YAB (YAl3(BO3)4) has a bandgap of about 7.5 eV. Cu2WO4's bandgap is approximately 1.97 eV.